The gap of InSn is 0 eV, as it is metallic.

Ba₅In₄Te₄S₇ is characterized by a gap of 2.13 eV.

Indium germanate has a 4.43 eV gap.

Ag₂In₂GeSe₆ has a 1.55 eV gap.

Consider Eu₃In₂P₄, which has a gap of 0.5 eV.

Another example is BaIn₂O₄, with a gap of around 2.8 eV.